BiCuSO is a semiconductor with a band gap of 1.07 eV.

BiMn2O5 has a band gap of 1.2 eV.

BiRh is a metal, with no band gap.

$E_g$(BiTeCl) = 0.7 eV.